K2ZnTe2 is characterized by a band gap of approximately 3.0 eV.

Copper indium ditelluride (CuInTe2) has a 0.95 eV band gap.

Zn3Pb3TeP2O14 exhibits a band gap of 4.9 eV.

Ge(BiTe2)2 ($E_g$ = 0.2 eV) is a narrow-gap material.